Experimental results

- Cs4Nb11O30 (R-3m): unit cell (lab-measured) a = 7.53 Å, c = 43.02 Å, 15.65 Å³ per atom
- LaOFeAs (Cmme, powder, orthorhombic low-temperature phase, 2 K): unit cell (lab-measured) a = 5.706 Å, b = 5.679 Å, c = 8.709 Å
- YbMnBi2 (P4/nmm): unit cell (lab-measured) a = 4.48 Å, c = 10.8 Å
- H7NF4 (R3c): unit cell (lab-measured) a = 7.721 Å, c = 12.212 Å, 8.76 Å³ per atom
- Ba0.87La0.13Fe2As2 (I4/mmm, film, 295 K): unit cell (lab-measured) a = 3.97 Å
- BaCl2 (Pnma): unit cell (lab-measured) a = 7.865 Å, b = 4.731 Å, c = 9.421 Å
- MgAl2C2 (P-3m1, 298 K): unit cell (lab-measured) a = 3.377 Å, c = 5.817 Å, 11.49 Å³ per atom
- CaSnB2O6 (R-3): unit cell (lab-measured) a = 4.858 Å, c = 16.08 Å, 10.96 Å³ per atom
- CaIr0.5Pt0.5O3 (Cmcm): unit cell (lab-measured) a = 3.136 Å, b = 9.892 Å, c = 7.317 Å
- ZnCO3 (R-3c): unit cell (lab-measured) a = 4.653 Å, c = 15.025 Å, 9.39 Å³ per atom
- VFe0.95Sb (F-43m, 300 K): unit cell (lab-measured) a = 5.826 Å
- V8O15 (P-1): unit cell (lab-measured) b = 7.02 Å
- H18PtC4N2Cl2O3 (P21/c, 100 K): unit cell (lab-measured) 9.56 Å³ per atom
- Na2Mg2NiH6 (Pnma, 293 K): unit cell (lab-measured) a = 11.433 Å, b = 8.444 Å, c = 5.418 Å, 11.89 Å³ per atom
- NdMn2O5 (Pbam): unit cell (lab-measured) a = 7.497 Å, b = 8.609 Å, c = 5.696 Å, 11.49 Å³ per atom
- NbCoGa (P63/mmc): unit cell (lab-measured) c = 7.979 Å